Ga2Se0.3Te2.7 is a semiconductor with a gap of around 1.15 eV.

How wide is the gap in Zn₃Ga₂Te₆? It's 1.53 eV.

Pb0.94Sn0.06Se0.94Te0.06 (E_g = 0.16 eV) is a narrow-gap material.

The gap of Sm₂Te₃ is 0.7 eV.